MgSe is a wide-gap material whose band gap is approximately 4.05 eV. The accepted value for the band gap of LiLaMgWO₆ is around 3.7 eV.